The band gap of Ti4Co2O is 0 eV, as it is metallic.

What is the band gap of YCo3B2? It has none, as it is a metal.

Co2Nb is a metal, with no band gap.

Cobalt diphosphide (CoP2)'s band gap is 0.34 eV.

Cobalt monoarsenide is metallic, so its band gap is 0 eV.

CoLu3 has a band gap of 0 eV. It is a metal.